MnAlGe has a band gap of 0 eV. It is a metal. Al is a metallic conductor, and has no band gap. CuAlGaO₄ is a semiconductor whose band gap is approximately 1.87 eV. The band gap of Al₂Ru is about 0.3 eV.